Laboratory data

BaEr2CuO5 (Pnma) | measured | unit cell a = 12.142 Å, b = 5.646 Å, c = 7.107 Å, 13.53 Å³ per atom
H5CNO3 (Pccn) | measured | unit cell a = 7.255 Å, b = 10.709 Å, c = 8.746 Å, 8.49 Å³ per atom
Na2B3SbO8 (P21/c, 293 K) | measured | unit cell 11.00 Å³ per atom
CuAl0.95Cr0.05O2 (R-3m, 295 K) | measured | unit cell a = 2.864 Å, c = 16.95 Å
CsNb4Cl11 (Pmma) | measured | unit cell a = 16.19 Å, b = 6.91 Å, c = 6.67 Å, 23.32 Å³ per atom
Cd8Ag5 (I-43m) | measured | unit cell a = 9.96 Å, 19.00 Å³ per atom
Mn2N0.914 (Pbcn) | measured | unit cell a = 4.54 Å, b = 5.663 Å, c = 4.904 Å
AgC3N4H2 (Pna21, 298 K) | measured | unit cell a = 12.631 Å, b = 3.651 Å, c = 20.05 Å, 11.56 Å³ per atom
Sc3TlB (Pm-3m) | measured | unit cell a = 4.52 Å, 18.47 Å³ per atom
C4H7O4N (C2/c, 293 K) | measured | unit cell 8.40 Å³ per atom
Rb2NaVF6 (Fm-3m) | measured | unit cell a = 8.468 Å, 15.18 Å³ per atom
CuH4C3IN (P21/c, 293 K) | measured | unit cell 12.77 Å³ per atom
RbFeF4 (Pbcm) | measured | unit cell a = 6.245 Å, b = 7.615 Å, c = 7.62 Å, 15.10 Å³ per atom
Sm0.5Ca0.5MnO3 (Pnma, ceramic, orthorhombic perovskite, Pnma setting, 300 K) | measured | unit cell b = 7.561 Å
Pr3CoGe2 (Pnma, polycrystal, 300 K) | measured | unit cell a = 11.942 Å, b = 4.293 Å, c = 11.418 Å
BiCuSeO (P4/nmm, powder, tetragonal ZrCuSiAs type, 300 K) | measured | unit cell a = 3.919 Å, c = 8.907 Å
Nb9PO25 (I-4) | measured | unit cell a = 15.6 Å, c = 3.828 Å, 13.31 Å³ per atom
SrAlGeH (P3m1, powder) | measured | unit cell c = 4.971 Å
YbF3 (Pnma) | measured | unit cell a = 6.218 Å, b = 6.785 Å, c = 4.431 Å, 11.68 Å³ per atom
Pr2B5H7C4O14 (Cc, 293 K) | measured | unit cell 11.10 Å³ per atom
Gd4Pd1.14Mg0.86 (F-43m) | measured | unit cell a = 13.881 Å
Sn5Rh6B2 (P-62m) | measured | unit cell a = 6.548 Å, c = 5.573 Å
Mo3Al2C (P4332, beta-Mn type cubic, 298 K) | measured | unit cell a = 6.868 Å
Nd1.5Sr0.5NiO4 (I4/mmm, 295 K) | measured | unit cell a = 3.776 Å, c = 12.485 Å
TiPO4 (P21/m) | measured | unit cell 11.09 Å³ per atom
HgS (P3121) | measured | unit cell a = 4.16 Å, c = 9.54 Å, 23.83 Å³ per atom
BaGaCuP2 (I4/mmm) | measured | unit cell a = 3.957 Å, c = 13.057 Å
Mn0.965CoGe (Pnma, 220 K) | measured | unit cell a = 5.932 Å, b = 3.825 Å, c = 7.043 Å
SmGe3Rh5 (P63/m) | measured | unit cell a = 22.744 Å, c = 3.888 Å, 16.13 Å³ per atom
H9PtC4N3Cl2 (C2/c, 120 K) | measured | unit cell 11.33 Å³ per atom
RbMoF6 (R-3, powder) | measured | unit cell c = 7.79 Å
Na3H(SO4)2 (P21/c) | measured | unit cell a = 8.648 Å, b = 9.648 Å, c = 9.143 Å